What is the band gap of Ce3Pt3Sb4? It is 0.08 eV.

CePdAl3 has no band gap: it is a metal.

Ce2Ni3Si5 is a metal, with no band gap.

The band gap of CePt2Sn2 is 0 eV, as it is metallic.